Ca3Cu2O4Cl2 and C16H24Br2Cl2CuN2 have bandgaps of 1.4 and 2.09 eV, respectively.